Consider LaBi2ClO4, which has a bandgap of approximately 2.79 eV. The bandgap of Nb2Sn2O7 is around 2.3 eV. The bandgap of lanthanum monoxide (LaO) is 0 eV, as it is metallic. E_g(Rb2Cd(SeO3)2) = 4.75 eV. Sodium iridate is known to have a bandgap of 0.42 eV. Ba2TeO's bandgap is around 2.93 eV. For Ag5Pb2O6, the bandgap is zero. For Ba3In2O5Cu2S0.5Se1.5, E_g = 1.44 eV. Another example is YAB (YAl3(BO3)4), with a bandgap of 7.5 eV. What is the bandgap of Cu0.11Li0.89GaO2? It is approximately 3.0 eV.